| Material | Forbidden gap (eV) |
|---|---|
| SrLa2Ti3O10 | 3.14 |
| TaSe3 | 0 |
| Ta3Be2 | 0 |
| Ba5Ta4O15 | 3.9 |
| Sr2TaInO6 | 3.84 |
| Tl3TaS4 | 2.6 |